Bandgap
- CaMg2AlN3: 3.54 eV
- MgGeP2: 2.0 eV
- CaMgSi: 0.26 eV
- Ni3Mn: 0 eV